How wide is the band gap in CsCl? It's about 8.3 eV.

Take the band gap of CrCl3 to be 3.0 eV.

For Te3Cl2, Eg = 1.52 eV.

For Rb2SnBr3Cl3, Eg = 3.14 eV.